Ca3Ti2O7 is known to have a bandgap of approximately 3.94 eV. It takes 1.17 eV to lift an electron across the bandgap of Ba0.928Ca0.072Si2. E_g(Ca2SnS4) = 2.32 eV. Ba2Ca(BO2)6 is an insulator. Its bandgap is 6.97 eV.